| Compound | $E_g$ (eV) |
|---|---|
| KThCuS3 | 2.95 |
| Th3As4 | 0.43 |
| ThPt2B2C | 0 |
| cadmium titanate | 2.8 |
| Bi6Fe2Ti3O18 | 2.5 |
| Ca0.98Mg0.02TiO3 | 3.44 |